For BiSI, Eg = 1.63 eV.

Co3Sn2S2 has no bandgap: it is a metal.

Na3VS4 possesses a bandgap of 2.1 eV.

Cu6PS5Cl possesses a bandgap of 2.22 eV.

The conduction band of PbTe0.55Se0.35S0.1 lies 0.32 eV above its valence band.

Another example is BaZrS3, with a bandgap of 1.81 eV.